The valence and conduction bands of SnS0.1Se0.9 are separated by about 0.86 eV.

The accepted value for the forbidden gap of Na2Ga2GeS6 is 3.29 eV.

For Ga2S3, E_g = 2.84 eV.

Na2SrSnS4 has a forbidden gap of 3.12 eV.

Consider BaHf0.64Zr0.36S3, which has a forbidden gap of 1.96 eV.

K2Ag2Sn2S6 is known to have a forbidden gap of approximately 2.43 eV.